The band gap in Cu6GeWSe8 amounts to around 1.59 eV.

Ytterbium(II) selenide is a semiconductor with a band gap of about 1.35 eV.